Experimental results

MgHF (P42/mnm, 300 K) by measurement -> unit cell a = 4.592 Å, c = 3.044 Å
SrCuTeF (P4/nmm) by measurement -> unit cell a = 4.247 Å, c = 9.2 Å
Ba2BO3Br (P-3m1) by measurement -> unit cell a = 5.516 Å, c = 11.019 Å
BaC2S2(OF)6 (C2/c, powder) by measurement -> unit cell b = 4.908 Å
ZnH18C6P2O8 (C2/c, 120 K) by measurement -> unit cell 9.61 Å³ per atom
Ni2.40Ge1.01Te2 (P63/mmc) by measurement -> unit cell a = 3.837 Å, c = 16.048 Å
CoH10C6O10 (P21/c, 292 K) by measurement -> unit cell 9.97 Å³ per atom
Cu3N (Pm-3m, film, 280 K) by measurement -> unit cell a = 3.823 Å
H3C5SBrO (P21/c, 100 K) by measurement -> unit cell 13.64 Å³ per atom
BaMn2As2 (I4/mmm, powder, tetragonal ThCr2Si2-type, 10 K) by measurement -> unit cell a = 4.154 Å, c = 13.415 Å
TiPt (Pmma, powder) by measurement -> unit cell a = 4.592 Å, b = 2.761 Å, c = 4.838 Å
C6O5N4Cl2 (P212121, 170 K) by measurement -> unit cell a = 6.004 Å, b = 8.966 Å, c = 18.054 Å, 14.29 Å³ per atom